How wide is the band gap in scandium(III) iodate? It's around 4.52 eV.

PbFe0.5Nb0.5O3 is a semiconductor whose band gap is around 2.67 eV.

What is the band gap of nickel oxide (NiO)? It is about 3.85 eV.

For Bi5O7I, the band gap is about 2.59 eV.

Yttrium niobate has a wider band gap (4.4 eV) than Nd2SO2 (4.28 eV).